When EuRhAl4Si2 (P4/mmm, at 1.8 K, from magnetisation curves, on a single crystal) is measured, the direction of the moments is along c.

Researchers measured KCeS2 (R-3m, possibly canted out of it by about 10°, at 0.072 K, by neutron diffraction, on a powder) and found that its direction of the moments is in the basal plane, perpendicular to a nearest-neighbour Ce–Ce bond.

Researchers measured InMnO3 (P63cm, at 1.5 K, by neutron diffraction, on a powder) and found that its direction of the moments is in the basal plane.

When CuO (C2/c, below 213 K) is measured, the direction of the moments is along the 3.4 Å axis.

Researchers measured AuDySn (P63mc, at 1.6 K, by neutron diffraction) and found that its direction of the moments is in the basal plane.

Researchers measured FeS (P-62c, at room temperature) and found that its direction of the moments is along c.

When Fe3Si (Fm-3m) is measured, the direction of the moments is along [100].

Researchers measured PrCo2P2 (I4/mmm, at 1.5 K, by neutron diffraction, on a polycrystal) and found that its direction of the moments is along c.

When Cr2O3 (R-3c) is measured, the direction of the moments is along c.

Researchers measured GdCu (Pm-3m, with k = (1/2, 1/2, 0), by neutron diffraction, on a powder) and found that its direction of the moments is along [001].

Researchers measured Co4Ge7U3 (I4/mmm, by magnetisation measurements, on a single crystal) and found that its direction of the moments is along c.

Researchers measured SmAg2Ge2 (I4/mmm, down to 1.8 K, by magnetic susceptibility, on a single crystal) and found that its direction of the moments is along c.